PtAs2 (Pa-3, powder, cubic pyrite): B0' from third-order Birch-Murnaghan fit to measured volumes by measurement -> value 3.62 1
ZnGeP2 (I-42d, film): Tetragonal axial ratio c/a of partly Zn/Ge-disordered ZnGeP2 with measured long-range order parameter S = 0.32 (S = 1 fully ordered chalcopyrite, c/a about 1.96; S = 0 random cations, c/a = 2) by measurement -> value 1.968 1
CuBr (F-43m, 10 K): Mode Grüneisen parameter -dln(omega)/dlnV of the bare zone-centre LO phonon of zincblende CuBr, from hydrostatic pressure (volume strain, not biaxial) at 10 K with a bulk modulus of 36.6 GPa; positive means the mode softens as the volume expands by measurement -> value 1.31 1
ZnO (P63mc): Logarithmic volume derivative dln(eps_inf)/dlnV of the electronic dielectric constant of wurtzite ZnO under hydrostatic pressure up to 8 GPa, averaged over ordinary and extraordinary polarisations, at room temperature (uncertainty 0.15); positive means the dielectric constant falls under compression by measurement -> value 0.49 1
Pd (Fm-3m, 1273 K): Minus the base-10 logarithm of the activity coefficient of Nb at infinite dilution in solid Pd at 1273 K, relative to pure Nb metal (positive means dissolving Nb is more favourable than in an ideal solution; uncertainty 0.10) by measurement -> value 9.41 1
BS (R-3m, powder, rhombohedral r-BS, 300 K): B0' from Vinet equation of state fit by measurement -> value 7.6 1
Zr (P63/mmc): Ratio of the resistivity of hcp Zr (its maximum, at 1134 K) to that of bcc Zr (its minimum, at 1158 K) across the hcp-to-bcc transformation (above 1 means bcc is lower) by measurement -> value 1.2 1
Si (Fd-3m): Crystal volume change per Sb atom substituted in Si, divided by the volume of one Si atom (dV/V0, positive = expansion), from the lattice parameter's slope with concentration near 1e19 Sb/cm3 and above by measurement -> value 0.42 1
ZnO (P63mc): g factor, with the field along c, of the unpaired spin of the singly positive oxygen vacancy (the neutral vacancy has no unpaired spin) by measurement -> value 1.9945 1
YB6 (Pm-3m): Transport electron-phonon coupling constant λtr of the low-energy yttrium mode at 28 kbar, down from 0.9 at ambient pressure, from Bloch-Grüneisen fits to the resistivity measured at 10-300 K (the high-temperature resistivity falls with pressure, the residual resistivity hardly changes) by measurement -> value 0.76 1
BaMg(CO3)2 (R-3c, 295 K): Pressure derivative dK/dP of the isothermal bulk modulus (positive means stiffening under hydrostatic compression), R-3c phase at room temperature below 2.32 GPa, fitted with K0 = 66.2 GPa; uncertainty 1.8 by measurement -> value 2 1
Al2O3 (R-3c, 4.2 K): Ground-state g factor along the c axis of dilute Ti3+ on the Al site of sapphire (effective spin 1/2, so the moment along c is g/2 Bohr magnetons; the perpendicular g is below 0.1) by measurement -> value 1.11 1
Ti2CS (P63/mmc, powder): Pressure derivative of the bulk modulus, dB/dP (positive: stiffens under compression), from a Birch-Murnaghan fit of cell volume against pressure up to 47 GPa at room temperature, with B0 = 191 GPa; uncertainty 0.3 by measurement -> value 4 1
Ta (Im-3m, 295 K): Electrical resistance of tantalum at room temperature under a pressure of 20,000 kg/cm2 (1.96 GPa), as the ratio R/R0 to its resistance at 1 atm (below 1 means pressure lowers it; resistance, not corrected to resistivity) by measurement -> value 0.968 1
MgTi2O5 (Cmcm): Ratio of the linear compression of the 10.0 A axis (c in Cmcm) to that of the 3.7 A axis (a in Cmcm) in a cation-disordered crystal under hydrostatic pressure up to 7.51 GPa; above 1 means the 10.0 A axis is softer by measurement -> value 1.85 1
CuSbS2 (Pnma): Pressure derivative K' of the volume-like axial modulus of the c axis (14.51 A) of Pnma CuSbS2 (positive means stiffening), third-order Birch-Murnaghan fit up to 10.7 GPa with K0c = 33 GPa by measurement -> value 15 1
LiNbO3 (R3c): Mode Grüneisen parameter (-dln(frequency)/dln(volume)) of the E(TO1) Raman mode near 152 cm-1 under hydrostatic pressure; positive means the frequency rises on compression by measurement -> value 1.44 1
Ta (Im-3m): Pressure derivative of the bulk modulus, B' = dB/dP at zero pressure (positive means stiffening under compression), of bcc Ta, from a third-order Birch-Murnaghan fit to its volume against pressure up to 174 GPa (B0 = 194.7 GPa) by measurement -> value 3.4 1
Co(NiS2)2 (Fd-3m, powder, 298 K): Ni-on-Co antisite content at 25 °C: refined Ni fraction of the octahedral (16d) site, ±0.005, with the tetrahedral site fixed at full Ni. It is 0.5 in ideal inverse-spinel CoNi2S4 and any excess is Ni in place of Co; the authors read this value as no evidence of antisite disorder by measurement -> value 0.511 1
CuPt (R-3m): Long-range order parameter S of L1_1 CuPt (1 = perfectly alternating Cu and Pt (111) layers, 0 = random) just below the 815 °C order-disorder temperature, where it drops abruptly to zero by measurement -> value 0.77 1
MnS2 (Pa-3): Logarithmic slope of the antiferromagnetic Néel temperature of MnS2 with volume, d(log TN)/d(log V), under pressures up to 5.3 GPa (all-round compression, not uniaxial stress; negative means TN rises as the volume shrinks) by measurement -> value -6.6 1
SiC (F-43m, 3-layer polytype): Mode Grüneisen parameter, -dln(frequency)/dln(volume), of the zone-centre TO phonon of 3C-SiC under hydrostatic pressure (positive = stiffens on compression) by measurement -> value 1.102 1
BaTiO3 (P63/mmc, 6-layer polytype, powder): Fraction of the Fe atoms that sit on the face-sharing Ti(2) site (2/3 would be random) in 6H BaTiO3 with 10% of Ti replaced by Fe, fired at 1250 C by measurement -> value 0.51 1
KBr (Fm-3m): Ratio of the F-centre absorption peak energy (a defect band, not the band gap) in CsCl-type KBr to that in rocksalt KBr, at the transition pressure near 20,000 atm and room temperature; below 1 means the band drops in energy on entering the CsCl type, here by about 2% by measurement -> value 0.975 1
CsEuFe4As4 (P4/mmm, powder, tetragonal 1144 type, 300 K): B0', third-order Birch-Murnaghan fit of low-pressure tetragonal phase by measurement -> value 5.59 1
SiPd2 (P-62m, 295 K): Fraction of the Pd 3f site occupied by Mn in Pd1.63Mn0.37Si (the Pd 3g site and both Si sites are refined as free of Mn) by measurement -> value 0.367 1
BaTiO3 (P63/mmc, 6-layer polytype): Spin quantum number S of the majority Ni centre (Ni2+ on a Ti site, site not resolved) in 6H BaTiO3 with 2% of Ti replaced by Ni by measurement -> value 1 1
Ge3(BiO3)4 (I-43d): EPR g factor of dilute Cr3+ (3d3, spin 3/2) on the Bi site of Bi4Ge3O12, with the field perpendicular to the site's trigonal <111> axis (free electron: 2.0023). This is the minority Cr centre; most Cr is Cr4+ on the Ge site by measurement -> value 1.963 1
FeGe(OH)6 (P42/n, tetragonal stottite, 300 K): K0', third-order Birch-Murnaghan fit by measurement -> value 6.18 1
Tl (P63/mmc, powder, 295 K): Axial ratio c/a of hcp Tl compressed to 3.4 GPa at room temperature (quasi-hydrostatic pressure, not biaxial strain); it rises from 1.596(3) at ambient pressure, c being less compressible than a by measurement -> value 1.61 1
LiNiO2 (R-3m, powder, 100 K): In-plane lattice ratio a/b of the Jahn-Teller-distorted C2/m phase of LiNiO2 at 100 K, raised from the value of 1.732 that undistorted R-3m has in the same monoclinic cell by measurement -> value 1.7485 1
CaRuO3 (Pnma, film): Orthorhombicity, the ratio of the two short axes (Pbnm b/a = 5.535 A / 5.359 A; 1.0318 in unstrained bulk), under epitaxial tensile strain of 0.745% along Pbnm [001] and 0.392% along [-110] by measurement -> value 1.0328 1